{"formula": "LiV2O5 (Cmcm)", "source": "measured", "unit cell": "a = 3.602 Å, b = 9.905 Å, c = 11.242 Å"}
{"formula": "SiO2 (Cm, powder, 298 K)", "source": "measured", "unit cell": "a = 10.33 Å, b = 15.01 Å, c = 8.86 Å"}
{"formula": "C3H9O2N10 (P-1, 296 K)", "source": "measured", "unit cell": "8.99 Å³ per atom"}
{"formula": "Cs3Y2I9 (P63/mmc)", "source": "measured", "unit cell": "a = 8.406 Å, c = 21.28 Å, 46.51 Å³ per atom"}